The gap of CeInPt4 is 0 eV, as it is metallic.

PuPt2In7 is a metal, with no gap.